Experimental results

compound, source, value [1e-12 1/Pa]
"BaF2 (Fm-3m, at 632.8 nm): Piezo-optic constant q11 at 632.8 nm: change of 1/n^2 for light polarised along the stress, per unit uniaxial stress along [001] (tension positive)", measured, -0.99